Sr₂SnS₅
Band gap: 2.38 eV

Sr₂TiO₃F₂
Band gap: 3.36 eV